GaS0.37Se0.63 is characterized by a bandgap of around 2.24 eV. It takes approximately 3.95 eV to lift an electron across the bandgap of La3Ga5.5Nb0.5O14.